Some typical values of the bandgap are 2.04 eV for calcium copper oxychloride (Ca2CuO2Cl2) and 3.21 eV for Zn2NCl.